How wide is the forbidden gap in lithium zinc thiophosphate? It's about 3.38 eV. Another example is SnS0.8Se1.2, with a forbidden gap of 1.53 eV.